Bandgap
- Rb₃Ti₃P₅O₂₀: 3.54 eV
- strontium chromate(VI): 2.44 eV
- CH₄N₂O: 6.18 eV
- bismuth oxyfluoride (BiOF): 3.6 eV
- lithium tantalate (LiTaO₃): 4.7 eV
- Al₂O₃ (sapphire): 9.0 eV